NaYbS2 (E_g = 2.7 eV) is a semiconductor.

Ge2Pd2Yb has no band gap: it is a metal.

The band gap of ytterbium monosulfide (1.0 eV) is narrower than that of ytterbium orthoaluminate (YbAlO3) (5.0 eV).

Ytterbium sesquioxide has a 4.9 eV band gap.

Take the band gap of ytterbium monoselenide to be about 1.35 eV.